| Compound | E_g (eV) |
|---|---|
| bismuth telluroiodide | 0.38 |
| Bi2Pd | 0 |
| CBTi (CaBi4Ti4O15) | 3.36 |
| Rb3Bi2Br9 | 2.62 |
| Bi(BO2)3 | 4.55 |
| CsBi2 | 0 |